Table 8. Forbidden gap of some solids
Material	E_g (eV)
RbZnAgS2	2.05
Ca(ZnSb)2	0.26